Laboratory data

- ReO3 (Pm-3m): formation enthalpy (experimental) -589 kJ/mol
- Na4NpO5 (I4/m, 298.15 K): formation enthalpy (experimental) -2300 kJ/mol
- PtGe (Pnma, by direct synthesis calorimetry): formation enthalpy (experimental) -91 kJ/mol
- SrCl2 (Fm-3m, 298 K): formation enthalpy (experimental) -829 kJ/mol
- PbCl2 (Pnma): formation enthalpy (experimental) -359 kJ/mol
- PuCl3 (P63/m): formation enthalpy (experimental) -960 kJ/mol
- Ba2Si3O8 (P21/c, 298 K): formation enthalpy (experimental) -4190 kJ/mol
- FeCu (Fm-3m): formation enthalpy (experimental) 26 kJ/mol
- Ir4(CO)12 (P3, 298 K): formation enthalpy (experimental) -1820 kJ/mol
- Ge2Bi2Te5 (P-3m1, powder, 298 K): formation enthalpy (experimental) -210 kJ/mol
- FeBr2 (P-3m1, 298.15 K): formation enthalpy (experimental) -246 kJ/mol
- SiO2 (P3221, 298.15 K): formation enthalpy (experimental) -911 kJ/mol
- UN1.466 (P-3m1, 298.15 K): formation enthalpy (experimental) -363 kJ/mol
- Li2CrO4 (R-3, 298.15 K): formation enthalpy (experimental) -1390 kJ/mol
- Rb2SiF6 (Fm-3m, 298.15 K): formation enthalpy (experimental) -2910 kJ/mol
- YC2 (I4/mmm, give or take 0.059, at 298 K, by Knudsen effusion mass spectrometry): formation enthalpy (experimental) -91 kJ/mol